Table 4. Band gap of some solids
Material	$E_g$ (eV)
palladium monosilicide	0
P2Pd3S8	2.12
yttrium palladium bismuthide	0.1
LaPdBi	0.05
TaPdTe5	0
InPd	0
PdMn	0
Zr4Pd2O	0
Pd2Sn	0
Pd3P	0